For PbTe0.65Se0.35, E_g = 0.3 eV. For PbGa4S7, E_g = 3.08 eV. Consider PbBr2, which has an energy gap of about 4.23 eV. K2Pb3C3O9F2 has a wider energy gap (4.32 eV) than PbHfO3 (3.4 eV). ScNb(PbO3)2 is known to have an energy gap of 3.2 eV.